Gap
- In8S2.82Te12.18: 1.12 eV
- Pd5Te: 0 eV
- ZnGa2Te4: 1.35 eV
- Cu3YTe3: 0.72 eV
- Ag2Te: 0.06 eV
- HgIn2Te4: 0.86 eV